AlFe has no energy gap: it is a metal.

AlPt has an energy gap of 0 eV. It is a metal.